The band gap in GaAs0.6P0.4 amounts to approximately 1.91 eV.

What is the band gap of BaZn₂As₂? It is 0.23 eV.